CsCa2Nb3O10 has a 3.65 eV band gap.

Nb3Pt is a metal, with no band gap.